For zinc sulfide (ZnS), Eg = 3.67 eV.

What is the band gap of NaCu₅S₃? It is around 0.49 eV.

CrAg(PS₃)₂'s band gap is approximately 1.32 eV.

SnMo₆S₈ is a metallic conductor, and has no band gap.